The bandgap is 1.0 eV for PrMnO3 and 3.03 eV for Bi2ZnOB2O6.